Pr
Forbidden gap: 0 eV

PrPt₂B₂C
Forbidden gap: 0 eV